Some typical values of the band gap are 1.88 eV for Ca5Sb2(NH)2, 2.23 eV for Sm4GaSbS9, 0.09 eV for Sb2Se1.5Te1.5, 0.82 eV for NaSb, 0.27 eV for Sr(ZnSb)2, 2.12 eV for Nd4InSbS9, 0 eV for RuSb, 0.38 eV for ScNiSb, 2.41 eV for Gd4GaSbS9 and 2.05 eV for Cs(SbS2)2.